Ti₂InC is a metal, with no band gap. The band gap of YPtIn is 0 eV, as it is metallic. Consider silver indium oxide, which has a band gap of 1.92 eV. La₃InO has a band gap of 0 eV. It is a metal. The accepted value for the band gap of Li₂In₂SiS₆ is 3.61 eV. BaIn₂O₄ has a 2.8 eV band gap.